Ba₂YInTe₅ is a semiconductor whose band gap is about 1.36 eV.

For Ba₃Ge₂O₄Te₃, the band gap is 2.08 eV.

Ag₂BaGeSe₄ has a band gap of 1.57 eV.

Ba3Sc0.5In1.5O5Cu2S2 is a semiconductor. Its band gap is 2.09 eV.